Another example is potassium hexaiodotellurate(IV), with a band gap of 1.38 eV. Another example is Ga2Se1.2Te1.8, with a band gap of 1.3 eV. The conduction band of ZnCd₄Te₅ lies about 1.64 eV above its valence band. What is the band gap of Cd0.97Be0.03Te? It is about 1.61 eV. The conduction band of Sn1.03Te lies around 0.21 eV above its valence band. The band gap of tantalum tetratelluride (TaTe₄) is 0 eV, as it is metallic. The band gap in CuTeBr amounts to about 1.4 eV. ZnSe0.5Te0.5 has a 2.3 eV band gap. It takes 0.62 eV to lift an electron across the band gap of Ge₃₀P₁₆Te₈. MoH₂Te₂O₈ is characterized by a band gap of about 3.39 eV.